Band gap
- CeAl3: 0 eV
- NiAl: 0 eV
- Si2Al4O4N4: 5.0 eV
- Zr3Al3C5: 0 eV